What is the energy gap of ZnSe0.91Te0.09? It is 2.42 eV. Zn0.97Cd0.03Se possesses an energy gap of 2.66 eV. $E_g$(Zn0.07Cd0.93S) = 2.5 eV. Cu2Ga2.4ZnS5.6 is a semiconductor whose energy gap is 2.3 eV. What is the energy gap of ZnIn2Se4? It is approximately 1.82 eV. ZnGa2Te4 possesses an energy gap of about 1.35 eV. What is the energy gap of ZnSnAs2? It is about 0.7 eV. The conduction band of LaZn3P3 lies approximately 0.4 eV above its valence band. The accepted value for the energy gap of ZnGeN2 is about 3.3 eV. What is the energy gap of Zn(IO3)2? It is 3.9 eV.